Laboratory data

## BaTiO3 (P4mm, powder, 295 K)
Experimental results
unit cell: a = 3.992 Å, c = 4.027 Å

## Pd0.15852Ag0.84148 (Fm-3m, film)
Experimental results
unit cell: a = 4.06 Å

## BaCdO2 (Pnma)
Experimental results
unit cell: a = 6.168 Å, b = 3.66 Å, c = 11.95 Å, 16.86 Å³ per atom

## Dy2Zr2O7 (Fm-3m)
Experimental results
unit cell: a = 5.223 Å

## CdGa2Te4 (I-4)
Experimental results
unit cell: a = 6.093 Å, c = 11.81 Å, 31.32 Å³ per atom

## La0.35Li0.35Sr0.3TiO3 (Pm-3m)
Experimental results
unit cell: a = 3.886 Å

## C12H8F12I2N2 (P-1, 90 K)
Experimental results
unit cell: a = 5.318 Å, b = 7.037 Å, c = 13.415 Å

## Na6ZnSn2 (C2/m, 293 K)
Experimental results
unit cell: 28.26 Å³ per atom